Values from experiment

According to lab measurements, RbAgUS3 (Cmcm, 153 K) has a unit cell of a = 4.082 Å.
According to lab measurements, TiNiO3 (R-3, powder) has a unit cell of a = 5.028 Å, c = 13.812 Å.
According to lab measurements, BiTe (Fm-3m) has a unit cell of a = 6.47 Å, 33.85 Å³ per atom.
According to lab measurements, C6H11ON (C2/c) has a unit cell of 8.73 Å³ per atom.
According to lab measurements, GdCoAsO (P4/nmm, powder, tetragonal ZrCuSiAs type, 300 K) has a unit cell of c = 8.204 Å.
According to lab measurements, Re3Se4Br (P21/c) has a unit cell of 24.55 Å³ per atom.
In the laboratory, KAu4In6 (P-6m2, 293 K) shows a unit cell of a = 8.058 Å.
According to lab measurements, Sr3CdPtO6 (R-3c, 293 K) has a unit cell of a = 9.641 Å, c = 11.594 Å, 14.14 Å³ per atom.
According to lab measurements, MgV2O4 (F-43m, powder, cubic distorted spinel, 300 K) has a unit cell of a = 8.42 Å.
In the laboratory, KNa2Si12B3O30 (P6/mcc) shows a unit cell of a = 10.253 Å, c = 13.503 Å, 12.81 Å³ per atom.
In the laboratory, LaAgSiS4 (Ama2, 279 K) shows a unit cell of c = 6.453 Å.
According to lab measurements, Nb2Se3 (P21/m, monoclinic, Mo2S3 type, 300 K) has a unit cell of b = 3.435 Å, c = 9.237 Å.
In the laboratory, SiO2 (P3121) shows a unit cell of a = 4.917 Å, c = 5.407 Å, 12.58 Å³ per atom.
According to lab measurements, BaLu2S4 (Pnma, 293 K) has a unit cell of a = 12.114 Å, b = 3.956 Å, c = 14.278 Å, 24.44 Å³ per atom.
In the laboratory, CuH8C6N4 (Fdd2, 296 K) shows a unit cell of a = 15.836 Å, b = 24.736 Å, c = 7.948 Å, 10.24 Å³ per atom.
According to lab measurements, Li2C2H8N8O8 (C2/c, 153 K) has a unit cell of a = 6.141 Å, b = 14.773 Å, c = 11.457 Å.
According to lab measurements, Li2La2Ge3 (Cmcm, 200 K) has a unit cell of a = 4.531 Å, b = 19.001 Å, c = 7.008 Å, 21.55 Å³ per atom.
According to lab measurements, Ta3I7 (Cmce) has a unit cell of a = 15.031 Å, b = 14.487 Å, c = 12.518 Å, 34.08 Å³ per atom.
According to lab measurements, KCd4As3 (R-3m, 200 K) has a unit cell of a = 4.471 Å, c = 35.91 Å, 25.91 Å³ per atom.
According to lab measurements, Cu2CdGeSe4 (Pmn21, powder) has a unit cell of a = 8.064 Å, b = 6.882 Å, c = 6.604 Å.
In the laboratory, Zr1.12Ir0.98Sb0.90 (F-43m, 295 K) shows a unit cell of a = 6.292 Å.
According to lab measurements, SiO2 (Pnnm, 233 K) has a unit cell of a = 7.416 Å, b = 14.071 Å, c = 18.697 Å, 18.06 Å³ per atom.
According to lab measurements, Y2O3 (I213) has a unit cell of a = 10.6 Å, 14.89 Å³ per atom.
According to lab measurements, Sr3(PO4)2 (R-3m) has a unit cell of c = 19.785 Å.